It takes 4.98 eV to lift an electron across the energy gap of (Al0.17Ga0.83)2O3.

What is the energy gap of Li₃GaP₂? It is about 2.18 eV.